Lu2Ir2O7 (Fd-3m, powder, pyrochlore, 295 K) by measurement -> unit cell a = 10.101 Å
Mg2SiO4 (Pnma, powder) by measurement -> unit cell a = 10.198 Å, b = 5.983 Å, c = 4.753 Å
Mo0.818Zr0.034B2 (P6/mmm) by measurement -> unit cell a = 3.047 Å, c = 3.161 Å
GaH6C5NCl2 (P-1, 143 K) by measurement -> unit cell 13.29 Å³ per atom
Zn0.95Sb0.05O (P63mc, film) by measurement -> unit cell a = 3.25 Å, c = 5.22 Å
SrNi2P2O8 (P-1) by measurement -> unit cell 11.50 Å³ per atom
C4H9O2NS (P-1, 255 K) by measurement -> unit cell 8.89 Å³ per atom
Sc1.995Fe0.005TiO5 (Cmcm) by measurement -> unit cell a = 3.851 Å, b = 10.127 Å
H2RuC3Cl2O4 (P21/c, 120 K) by measurement -> unit cell 15.38 Å³ per atom
Cr (Im-3m, body-centered cubic, paramagnetic, 333 K) by measurement -> unit cell a = 2.886 Å
Mg1.98Li0.02Ge0.8Sn0.2 (Fm-3m) by measurement -> unit cell a = 6.465 Å
NiPH15O11 (Pmn21, 293 K) by measurement -> unit cell a = 6.916 Å, b = 6.103 Å, c = 11.168 Å, 8.42 Å³ per atom
Er4Si9Ir13 (Pmmn) by measurement -> unit cell a = 3.915 Å, b = 10.918 Å, c = 18.848 Å, 15.49 Å³ per atom
RuS1.90 (Pa-3) by measurement -> unit cell a = 5.635 Å
TmRhIn5 (P4/mmm) by measurement -> unit cell a = 4.587 Å, c = 7.36 Å
Ba2Cu3O4Cl2 (I4/mmm) by measurement -> unit cell a = 5.519 Å, c = 13.834 Å
AlSe2Cl4 (Pbam) by measurement -> unit cell a = 13.223 Å, b = 13.245 Å, c = 9.266 Å, 28.98 Å³ per atom
Mg3AlPt2 (Fd-3m) by measurement -> unit cell a = 11.802 Å, 17.12 Å³ per atom
Co3Sn1.4In0.6S2 (R-3m) by measurement -> unit cell a = 5.337 Å, c = 13.357 Å
HgH4C4(NCl)2 (C2/m) by measurement -> unit cell a = 11.897 Å, b = 7.783 Å, c = 3.84 Å
ZrH14C2N8F6 (P21/c, 283 K) by measurement -> unit cell 9.34 Å³ per atom
Zr2InC (P63/mmc, powder) by measurement -> unit cell a = 3.349 Å
Ce2CoSi3 (P6/mmm, AlB2-derived hexagonal) by measurement -> unit cell a = 8.104 Å, c = 4.197 Å
CsPbCl3 (Pnma, powder) by measurement -> unit cell a = 7.914 Å